The band gap of LaPd2B2C is 0 eV, as it is metallic. Ge2Pd2Yb is a metal, with no band gap.